Some typical values of the band gap are 1.31 eV for Cu2.09Zn1.06Ge0.95Se4, 2.0 eV for CuLa3GeSe7, 0 eV for Hf5Ge3, 2.28 eV for Cu0.665Ga0.635Ge0.36S2, 3.16 eV for Co2GeO4, 2.2 eV for ZnGeP2, 0 eV for YbCuGe, 0 eV for Mo5Ge3, 0 eV for Ge13Lu3Ru4 and 1.15 eV for ZnGeAs2.